formula & method & unit cell \\
\hline
BaNaGaSe3 (Pnma, 296 K) & experiment & a = 20.461 Å, b = 9.177 Å, c = 7.177 Å, 28.08 Å³ per atom \\
ErCo2B2 (I4/mmm) & experiment & a = 3.545 Å, c = 9.161 Å \\
Co4N (Pm-3m) & experiment & a = 3.738 Å \\
ZnCu (Pm-3m) & experiment & a = 2.959 Å \\
Ti0.84Nb0.16 (Cmcm) & experiment & a = 3.103 Å, b = 4.935 Å, c = 4.663 Å \\
YAl3B4O12 (R32) & experiment & a = 9.295 Å, c = 7.243 Å, 9.03 Å³ per atom \\
SrMg2N2 (P-3m1) & experiment & a = 3.622 Å, c = 6.359 Å \\
C10H10Br6N2O2U (P-1, 293 K) & experiment & 16.34 Å³ per atom \\
CaCu3V4O12 (Im-3, polycrystal) & experiment & a = 7.281 Å \\
RbEr2AsS7 (C2/c, monoclinic, C2/c setting) & experiment & a = 23.399 Å, b = 5.418 Å, c = 16.867 Å \\
C3H7O2N (P212121, 100 K) & experiment & a = 6.656 Å, b = 7.89 Å, c = 8.607 Å, 8.69 Å³ per atom \\
CaTiSiO5 (P21/c) & experiment & 11.57 Å³ per atom \\
ZnH8C3N2O6 (Pna21, 200 K) & experiment & a = 8.681 Å, b = 7.723 Å, c = 11.506 Å, 9.64 Å³ per atom \\
H10C4O (P1, 110 K) & experiment & 7.99 Å³ per atom \\
CsSnF3 (P21/c, 296 K) & experiment & 22.72 Å³ per atom \\
Er2Ge2O7 (P41212) & experiment & a = 6.785 Å \\
EuS (Fm-3m, rock salt, 300 K) & experiment & a = 5.957 Å \\
Ba0.4Sr0.6MnO3 (P63/mmc, 4-layer polytype, 300 K) & experiment & a = 5.537 Å, c = 9.149 Å \\
MnH5C3N2Cl3 (C2/c, 100 K) & experiment & 13.42 Å³ per atom \\
CdH12C4N2Cl4F4 (Pbca, 293 K) & experiment & a = 7.403 Å, b = 23.054 Å, c = 7.527 Å, 11.89 Å³ per atom \\
NpSi2Ru2 (I4/mmm) & experiment & a = 4.136 Å, c = 9.545 Å, 16.33 Å³ per atom \\
Ba2Nd0.1Mn0.9MoO6 (Fm-3m, cubic rock-salt-ordered double perovskite, 1.5 K) & experiment & a = 8.189 Å \\
PbBr2 (Pnma) & experiment & a = 8.068 Å, b = 4.767 Å, c = 9.466 Å \\
AgC6O2N2H5S (P21/c, 293 K) & experiment & 10.81 Å³ per atom \\
CaFeSi2O6 (C2/c) & experiment & 11.35 Å³ per atom \\
Ta5Si3 (I4/mcm) & experiment & a = 6.503 Å, c = 11.849 Å \\
Ba8Ca8Tl7Cu12O39 (I4/mmm) & experiment & a = 3.84 Å, c = 138.76 Å, 13.82 Å³ per atom \\
TiH8N2F5 (Pnma, 293 K) & experiment & a = 6.362 Å, b = 7.559 Å, c = 11.059 Å, 8.31 Å³ per atom \\
CaSiO3 (C2/c) & experiment & a = 11.832 Å, b = 6.862 Å, c = 10.53 Å \\
Li2Te2O5 (P21/c) & experiment & 13.79 Å³ per atom \\
NdCuSi (P6/mmm) & experiment & c = 3.915 Å \\
Zn(ReO4)2 (P-3, powder) & experiment & c = 6.17 Å \\